| Material | E_g (eV) |
|---|---|
| Al0.25Ga0.25In0.5P | 2.25 |
| PbIn6Te10 | 1.08 |
| InSbSe3 | 1.1 |
| Zn2In2S5 | 2.62 |